Measured properties

According to lab measurements, La2AlNi9 (P6/mmm, 3 K) has a mean speed of sound of 3 km/s.
According to lab measurements, Mo2C (Pbcn, polycrystal) has a mean speed of sound of 4.3 km/s.
In the laboratory, Ag8GeS6 (Pna21, polycrystal, 300 K) shows a mean speed of sound of 1.6 km/s.
According to lab measurements, NaCdSb (Pnma, polycrystal) has a mean speed of sound of 1.7 km/s.